InPS4 is characterized by a band gap of 3.44 eV. Ba3In2O5Cu2S0.5Se1.5 has a 1.44 eV band gap.